[lab-measured] Co (P63/mmc, polycrystal, 295 K): Approximate distance from a V impurity out to which the magnetic moments of the surrounding Co atoms are disturbed (lowered, giving a net loss of moment), in polycrystalline Co with 5 at.% V at room temperature: value = 5 A
[lab-measured] Mn3Ga (P63/mmc, polycrystal, 295 K): Room-temperature lattice constant a of Mn3Ga in the tetragonal D022 (I4/mmm) structure instead of the hexagonal P63/mmc one: value = 3.9123 A
[lab-measured] Ba2NiAg2(SeO)2 (I4/mmm, powder, 5 K): Lattice constant a (I4/mmm chemical cell; twice the Ni-O distance) of Ba2NiO2Ag2Se2 at 5 K in its G-type antiferromagnetic state, with neighbouring Ni spins antiparallel within each plane; the value itself, not a change on ordering: value = 4.2095 A
[lab-measured] CsBr (Pm-3m, film): Cubic lattice constant of CsBr in the rocksalt (NaCl-type, beta) structure, in place of its normal CsCl-type structure: value = 7.26 A
[lab-measured] In3S4 (Fd-3m, powder): Mean octahedral (Fe,In)-S bond length in the spinel Fe0.52In2.32S4, with Fe on the octahedral sites only; 1.4% shorter than the 2.63 Å of Fe-free In2.67S4: value = 2.593 A
[lab-measured] MoP (P-6m2, powder): Lattice constant a under 10.3 GPa of hydrostatic pressure at room temperature; it shrinks with pressure, from 3.2203 A at 0.8 GPa: value = 3.1705 A
[lab-measured] InN (P63mc, film): Mean In-N nearest-neighbour bond length in pure wurtzite InN, the Ga-free reference of an In1-xGaxN series (uncertainty 0.02 A): value = 2.15 A
[lab-measured] AlHO2 (Pmn21, 295 K): Lattice constant normal to the n glide (b in both P21nm and standard Pmn21) at 3.42 GPa, down from 4.2259 A at ambient pressure: value = 4.1864 A
[lab-measured] HgTe (F-43m): Cubic lattice constant of zinc blende HgTe0.85S0.15 (15% of Te replaced by S) compressed to 14 kbar at room temperature, down from 6.382 A at zero pressure: value = 6.329 A
[lab-measured] SnO2 (Pa-3, powder, 300 K): Cubic lattice constant a of pyrite-type (Pa-3) SnO2 held at 44.5 GPa and room temperature (absolute value): value = 4.8421 A
[lab-measured] NaC (I41/acd, the setting): Lattice constant a of the orthorhombic Immm polymorph of Na2C2 (the alternative to tetragonal I41/acd), in the setting with a < c < b and two Na2C2 per cell; an absolute value, not a change: value = 4.1893 A
[lab-measured] P3N5 (Imm2, powder, 295 K): Lattice constant c (the polar axis, Imm2) of gamma-P3N5 compressed to 9.1 GPa at room temperature, down from 4.39920 A at ambient pressure: value = 4.274 A
[lab-measured] Mn4Al11 (P-1): Shortest distance between M2 metal sites (each 51% Cr, 49% Mn) in Mn4Al11 with 43.5% of the Mn replaced by Cr (Mn2.26Cr1.74Al11). The source quotes 3.053 A from earlier work for undoped Mn4Al11: value = 2.98 A
[lab-measured] GaN (P63mc, nanostructure): Mean spacing of the {10-10} planes in a wurtzite GaN nanowire with 4.1% of the N (not Ga) replaced by Sb, against 2.76 A in pure GaN; the three readings were 2.69, 2.83 and 2.69 A, so no change is resolved: value = 2.74 A
[lab-measured] Ba(NiAs)2 (I4/mmm, 192 K): Lattice constant c (the value itself, not a change) of tetragonal I4/mmm BaNi2As2 under a hydrostatic pressure of 0.21 GPa at 192 K: value = 11.606 A
[lab-measured] P3N5 (Imm2, powder): Lattice constant a of gamma-P3N5 (Imm2) compressed by 9.1 GPa of quasi-hydrostatic pressure (not biaxial strain) at room temperature, down from 12.8757 A at ambient pressure: value = 12.604 A